Table 5. Forbidden gap of some solids
Material	E_g (eV)
Hg3Te2Cl2	2.63
palladium monotelluride	0
CsCdTmTe3	2.01
Cd0.9Zn0.1Te	1.57
gadolinium monotelluride	0
Hg3Te2I2	1.93
BiGaTeO6	3.49
Sn1.03Te	0.21
tantalum ditelluride	0
MnZnTe2	2.0